Bandgap
- SiMo₃: 0 eV
- MoSe₂: 1.1 eV
- Be₂₂Mo: 0 eV
- Mo₆Se₈: 0 eV
- MoBe₁₂: 0 eV
- Mo₂Ti₂AlC₃: 0 eV